Ag8GeTe6 (E_g = 0.43 eV) is a narrow-gap material.

Ag2SrGeS4 has a 1.73 eV band gap.

AgI (wurtzite)'s band gap is 3.0 eV.

Ag2HgSnS4 is a semiconductor whose band gap is approximately 1.38 eV.

The band gap of AgIO4 is approximately 1.69 eV.

Ag is a metal, with no band gap.

Another example is AgGaTe2, with a band gap of around 1.32 eV.

It takes approximately 0.96 eV to lift an electron across the band gap of Cu0.88Ag0.1InTe2.

What is the band gap of AgMg? It has none, as it is a metal.

K2Ag2GeSe4 has a 2.0 eV band gap.